EuNiGe3 is a metal, with no band gap.

What is the band gap of MoNiP? It has none, as it is a metal.

LaNi2AsN is a metal, with no band gap.

ZrNi2Sn is metallic, so its band gap is 0 eV.

The band gap of UNi2 is 0 eV, as it is metallic.

For Cu0.75Ni0.25, the band gap is zero.